For FeP4, the band gap is approximately 0.32 eV.

The band gap of BaOs4P12 is 0 eV, as it is metallic.

CeRu4P12's band gap is 0.08 eV.

TlSbP2Se6 ($E_g$ = 1.68 eV) is a semiconductor.